CeCoGe3 is a metal (E_g = 0 eV).

SrGe3 has a bandgap of 0 eV. It is a metal.

How wide is the bandgap in Pb0.88Ge0.12Se? It's about 0.28 eV.

For Ag2BaGeS4, E_g = 2.12 eV.

CsBa2GeS4Cl's bandgap is 3.33 eV.

It takes 1.57 eV to lift an electron across the bandgap of BaCu2Ge0.3Sn0.7Se4.